Values from experiment

compound, source, melting point [K]
CaO (Fm-3m), measured, 3222